Cs2NaInCl6 and CsMgCl3 have forbidden gaps of 4.9 and 8.5 eV, respectively.

Cs2HgSe2(H2O)2 (Eg = 2.4 eV) is a semiconductor.

The valence and conduction bands of Cs4PbI6 are separated by about 3.38 eV.

CsVO3 has a 3.1 eV forbidden gap.

CsIO3 is characterized by a forbidden gap of 4.2 eV.

CsPbPSe4 has a forbidden gap of 2.08 eV.

Consider Cs2HfCl6, which has a forbidden gap of 5.6 eV.

CsCuTeS3 is a semiconductor. Its forbidden gap is around 2.15 eV.

Cs2LiYCl6 is an insulator. Its forbidden gap is 7.5 eV.